Laboratory data

## SmTaO4 (C2/c, powder)
Experimental results
unit cell: c = 5.093 Å

## MoTe2 (Pmn21, powder, Td orthorhombic, Pmn21 setting, 3 K)
Experimental results
unit cell: a = 3.465 Å, b = 6.307 Å

## TlGaTe2 (I4/mcm)
Experimental results
unit cell: a = 8.429 Å

## CaYb2O4 (Pnma)
Experimental results
unit cell: a = 9.74 Å, b = 3.316 Å, c = 11.594 Å, 13.37 Å³ per atom

## HfSiSe (P4/nmm)
Experimental results
unit cell: a = 3.63 Å, c = 8.32 Å, 18.27 Å³ per atom

## La0.95Ca0.05InO3 (Pnma, 97% dense)
Experimental results
unit cell: a = 5.92 Å, b = 8.21 Å, c = 5.71 Å

## Na5In2Te6 (Cmc21)
Experimental results
unit cell: a = 9.021 Å, b = 15.361 Å, c = 23.565 Å, 31.40 Å³ per atom

## BaAu2 (P6/mmm)
Experimental results
unit cell: a = 4.804 Å, c = 4.119 Å

## PrNiO3 (Pnma)
Experimental results
unit cell: a = 5.376 Å, b = 7.616 Å, c = 5.412 Å, 11.08 Å³ per atom

## U2NiSi3 (P6/mmm)
Experimental results
unit cell: a = 3.979 Å, c = 3.949 Å

## NiGe (Pnma, powder)
Experimental results
unit cell: a = 5.4 Å, b = 3.45 Å, c = 5.85 Å

## Na2MgVF7 (Imma, powder)
Experimental results
unit cell: a = 7.24 Å, b = 10.3 Å, c = 7.45 Å

## EuCd2As2 (P-3m1, powder, trigonal P-3m1)
Experimental results
unit cell: a = 4.441 Å, c = 7.329 Å

## LiN3 (C2/m)
Experimental results
unit cell: a = 5.627 Å, b = 3.319 Å, c = 4.979 Å

## Sm2Si5Ru3 (P4/mnc)
Experimental results
unit cell: a = 10.747 Å, c = 5.695 Å, 16.44 Å³ per atom

## Mn2GeO4 (Pnma, powder, olivine, Pnma setting, 4.5 K)
Experimental results
unit cell: a = 10.694 Å, b = 6.286 Å, c = 5.056 Å

## TbAl2 (Fd-3m, powder)
Experimental results
unit cell: a = 7.867 Å

## C8H16HgMnN12S8 (I-4, 293 K)
Experimental results
unit cell: a = 17.43 Å, c = 4.175 Å, 13.79 Å³ per atom

## TiTe (P63/mmc)
Experimental results
unit cell: a = 3.842 Å, c = 6.403 Å, 20.46 Å³ per atom

## C5H5N9 (P-1, 293 K)
Experimental results
unit cell: 10.63 Å³ per atom

## C5H4ON2Cl2 (Cmce, 100 K)
Experimental results
unit cell: a = 6.516 Å, b = 15.913 Å, c = 13.518 Å, 12.51 Å³ per atom

## V2Cu3Bi4O14 (P-1, 293 K)
Experimental results
unit cell: 13.40 Å³ per atom

## Zn0.996Mo0.004O (P63mc, film)
Experimental results
unit cell: a = 3.254 Å, c = 5.212 Å

## Al(PO3)3 (I-43d, powder, cubic A-Al(PO3)3 with 4-membered phosphate rings)
Experimental results
unit cell: a = 13.727 Å